For NiZr, the band gap is zero. For BaZrN2, E_g = 1.97 eV. Zr3Ir is a metal (E_g = 0 eV). For Ba2ZrTiO6, the band gap is 3.3 eV.